Al0.28In1.72Se3 and Al0.9In1.1Se3 have bandgaps of 2.0 and 2.3 eV, respectively.

The conduction band of SnSe0.9Te0.1 lies around 0.76 eV above its valence band.

NbCu3Se4 is known to have a bandgap of around 2.14 eV.